Measured properties

- PuAs (Fm-3m, at a low temperature, by neutron diffraction, on a single crystal, for Pu): ordered moment (experimental) 0.75 μB
- MnAlCoNi (Pm-3m, for Co, 6 K): ordered moment (experimental) 1.1 μB
- BaMn2Ge2 (I4/mmm, powder, for Mn, 2 K): ordered moment (experimental) 3.7 μB
- UNiGa (P-62m, for U, 10 K): ordered moment (experimental) 1.3 μB
- MnSb2O6 (P321, at 2.6 K, by neutron diffraction, on a powder, for Mn): ordered moment (experimental) 4.6 μB
- NpFe2 (Fd-3m, polycrystal, for Fe): ordered moment (experimental) 1.4 μB
- NdMnAsO (P4/nmm, powder, tetragonal ZrCuSiAs type, for Nd, 2 K): ordered moment (experimental) 1.9 μB
- Nd2Ru2O7 (Fd-3m, at 0.4 K, by neutron diffraction, on a powder, for Nd): ordered moment (experimental) 1.5 μB